Table 4. Band gap of some solids
Material	Eg (eV)
UB4	0
ThB	0